Table 8. Forbidden gap of some solids
Material	$E_g$ (eV)
trimagnesium dinitride (Mg3N2)	2.8
MgCu2	0
Mg3Sb1.4Bi0.6	0.27
lithium magnesium nitride	3.3